Pb2.2Sn0.8O4
Bandgap: 2.5 eV

SnCl₂
Bandgap: 3.9 eV

EuCu₂SnSe₄
Bandgap: 1.55 eV

KSnSb
Bandgap: 0.54 eV

SnO
Bandgap: 0.7 eV

K₂BaSnS₄
Bandgap: 3.09 eV